composition, source, value [K]
"EuO (Fm-3m, film): Ferromagnetic Curie temperature of a thick EuO film with 9% O vacancies, EuO0.91 (stoichiometric EuO: 69 K)", experimental, 136
"U(CoGe)2 (I4/mmm, polycrystal): Temperature (±5 K) below which UCo2Ge2 with 50% of the Co replaced by Cu changes from ferromagnetic to type-I antiferromagnetic order, k = (0,0,1), with uranium moments along c", experimental, 94
"Cr2CoO4 (Fd-3m, powder): Ferrimagnetic ordering (Curie) temperature of undoped CoCr2O4, the x = 0 reference of the series Co1-xMnxCr2O4", experimental, 97.9
"VO2 (P42/mnm, powder): Metal-insulator transition temperature (rutile to the distorted insulating phase) of VO2 with 2% of V replaced by Ru; about 340 K without Ru", experimental, 312